Some typical values of the band gap are 2.1 eV for ZnCdSe₂ and 0.86 eV for SnS0.1Se0.9.